For Ga0.877In0.123As0.112Sb0.888, the gap is 0.58 eV. NaInS₂ is a semiconductor with a gap of 2.3 eV. How wide is the gap in CuInS₂? It's 1.53 eV. AgInSe₂ is a semiconductor with a gap of 1.23 eV. AgIn(WO₄)₂ possesses a gap of 3.12 eV. The gap in CuInSnSe₄ amounts to 0.71 eV.